{"formula": "Co2Fe0.5Cr0.5Si (Fm-3m, cubic L2_1 Heusler, 300 K)", "source": "experimental", "unit cell": "a = 5.64 Å"}
{"formula": "Li2Ca (P63/mmc, powder)", "source": "experimental", "unit cell": "a = 6.287 Å, c = 10.233 Å"}
{"formula": "ErSnPd2 (Fm-3m)", "source": "experimental", "unit cell": "a = 6.692 Å, 18.73 Å³ per atom"}
{"formula": "LaCN2Cl (P21/m, 293 K)", "source": "experimental", "unit cell": "a = 5.33 Å, b = 4.03 Å, c = 7.545 Å"}
{"formula": "Al2SiO4F2 (Pnma, 293 K)", "source": "experimental", "unit cell": "a = 8.802 Å, b = 8.402 Å, c = 4.651 Å, 9.55 Å³ per atom"}
{"formula": "Er2Te2S2O13 (P-1, 100 K)", "source": "experimental", "unit cell": "14.58 Å³ per atom"}
{"formula": "K2P3 (Fmmm, 100 K)", "source": "experimental", "unit cell": "a = 8.551 Å, b = 9.29 Å, c = 14.148 Å"}
{"formula": "Ni2W3N (P4132, powder)", "source": "experimental", "unit cell": "a = 6.663 Å"}
{"formula": "NiCl2 (R-3m)", "source": "experimental", "unit cell": "a = 3.465 Å, c = 17.304 Å"}
{"formula": "Ti3Si0.25Ge0.75C2 (P63/mmc)", "source": "experimental", "unit cell": "a = 3.086 Å"}
{"formula": "Ti3Ir (Pm-3n)", "source": "experimental", "unit cell": "a = 5.012 Å"}
{"formula": "Ag (Fm-3m, fcc)", "source": "experimental", "unit cell": "a = 4.085 Å"}
{"formula": "CuNb3O8 (P21/c, powder)", "source": "experimental", "unit cell": "a = 7.536 Å"}
{"formula": "HfSnS3 (Pnma)", "source": "experimental", "unit cell": "a = 9.139 Å, b = 3.694 Å, c = 13.875 Å, 23.42 Å³ per atom"}
{"formula": "NaTaGeO5 (C2/c, 295 K)", "source": "experimental", "unit cell": "12.88 Å³ per atom"}
{"formula": "Sn0.98Al0.02O2 (P42/mnm, film)", "source": "experimental", "unit cell": "a = 4.709 Å, c = 3.168 Å"}
{"formula": "Cs4Ru2Cl10O (Pbca, 293 K)", "source": "experimental", "unit cell": "a = 11.752 Å, b = 13.923 Å, c = 12.501 Å, 30.08 Å³ per atom"}
{"formula": "Mn3ZnN (Pm-3m, 295 K)", "source": "experimental", "unit cell": "a = 3.902 Å"}
{"formula": "SmCuGe (P6/mmm)", "source": "experimental", "unit cell": "a = 4.259 Å, c = 3.81 Å"}
{"formula": "GaPO4 (P3121, 293 K)", "source": "experimental", "unit cell": "a = 4.899 Å, c = 11.034 Å, 12.74 Å³ per atom"}
{"formula": "YI3 (R-3, 293 K)", "source": "experimental", "unit cell": "a = 7.486 Å, c = 20.88 Å, 42.23 Å³ per atom"}
{"formula": "La2B5H7C4O14 (Cc, 293 K)", "source": "experimental", "unit cell": "11.24 Å³ per atom"}
{"formula": "RbMnPO4 (P21, powder, 295 K)", "source": "experimental", "unit cell": "a = 8.948 Å, b = 5.451 Å, c = 9.165 Å"}
{"formula": "LiC3ON7H4 (P-1, 150 K)", "source": "experimental", "unit cell": "9.96 Å³ per atom"}
{"formula": "Hf0.5Zr0.5C0.82 (Fm-3m)", "source": "experimental", "unit cell": "a = 4.665 Å"}
{"formula": "MgAl2O4 (Fd-3m)", "source": "experimental", "unit cell": "a = 8.05 Å, 9.32 Å³ per atom"}
{"formula": "LiBC (P63/mmc, powder, hexagonal layered)", "source": "experimental", "unit cell": "a = 2.75 Å, c = 7.05 Å"}
{"formula": "TiZrNbHf (Im-3m)", "source": "experimental", "unit cell": "a = 3.436 Å"}
{"formula": "Mg0.75Al0.5Si0.75O3 (R-3)", "source": "experimental", "unit cell": "a = 4.755 Å, c = 13.31 Å"}
{"formula": "H2C4O3 (P212121, 130 K)", "source": "experimental", "unit cell": "a = 5.332 Å, b = 7.032 Å, c = 11.02 Å, 11.48 Å³ per atom"}
{"formula": "In3Sn (I4/mmm)", "source": "experimental", "unit cell": "a = 3.471 Å, c = 4.387 Å"}
{"formula": "Mn5SiC (Cmc21)", "source": "experimental", "unit cell": "b = 8.035 Å"}